Table 7. Bandgap of some solids
Material	Eg (eV)
Ca5Bi2(NH)2	0.94
LaZrO2N	2.8
Na2HC3N3O3	5.06
C14H14N2O2	2.5
CuH3C4IN	2.28
ZnCN2	4.32